Some typical values of the bandgap are 3.76 eV for SrSn(PO₄)₂, 1.72 eV for Cu₂BaSnSe₄, 1.1 eV for ditin trisulfide (Sn₂S₃), 0.38 eV for Ge0.825Sn0.175, 2.36 eV for K₂Sn₂S₅, 0.16 eV for Pb0.93Sn0.07Te, 2.6 eV for CsBa₂SnS₄Cl, 0.17 eV for Cu₂HgSnSe₄, 0 eV for Zr₅Sn₃ and 1.16 eV for ZrSnS₃.